Zirconium monosulfide (ZrS) has no gap: it is a metal.

How wide is the gap in ZrSnS₃? It's 1.16 eV.

The gap of ZrBe₁₃ is 0 eV, as it is metallic.

With a gap of approximately 2.05 eV, zirconium vanadate is a semiconductor.

Zirconium(III) nitride is a metal (Eg = 0 eV).

Zirconium tritelluride is a metal (Eg = 0 eV).

For Zr₃Sn, the gap is zero.

Zirconium disilicide (ZrSi₂) is metallic, so its gap is 0 eV.

Zr₅Re₂₄ is a metallic conductor, and has no gap.

Zirconium trisulphide possesses a gap of 2.1 eV.